For InSbSe₃, $E_g$ = 1.1 eV.

The energy gap in NdInO₃ amounts to approximately 4.13 eV.